| Compound | Energy gap (eV) |
|---|---|
| AgGaTe2 | 1.32 |
| MnCdTe2 | 2.1 |
| PdSbTe | 0 |
| CoGeTe | 0.6 |
| KAl0.33Te1.67O6 | 2.05 |
| AgIn5Te8 (alloy) | 0.99 |